Reported measurements

Q: What elastic constant C12 has been measured for MnF2 (P42/mnm, 295 K)?
A: 80 GPa.

Task: give the experimental result for CuAu (Fm-3m).
Answer: elastic constant C12 150 GPa

Q: What elastic constant C12 has been measured for Mg0.982Mn0.018O2H2 (P-3m1)?
A: 42 GPa.

Q: What elastic constant C12 has been measured for Xe (Fm-3m, 10 K)?
A: 2.8 GPa.

Task: give the experimental result for LiNbO3 (R3c, at constant electric field, at about 296 K, from ultrasonic velocities, on a single crystal of nearly congruent composition).
Answer: elastic constant C12 55 GPa

Q: What elastic constant C12 has been measured for CuFeO2 (R-3m, 100 K)?
A: 110 GPa.

Q: What elastic constant C12 has been measured for Ti5Si3 (P63/mcm)?
A: 106 GPa.

Q: What elastic constant C12 has been measured for TiSe2 (P-3m1)?
A: 42 GPa.

Q: What elastic constant C12 has been measured for DyVO4 (I41/amd)?
A: 50 GPa.

Q: What elastic constant C12 has been measured for SiC (F-43m, give or take 10)?
A: 132 GPa.

Task: give the experimental result for ZnS (P63mc).
Answer: elastic constant C12 59 GPa

Q: What elastic constant C12 has been measured for Fe2NiO4 (Fd-3m)?
A: 161 GPa.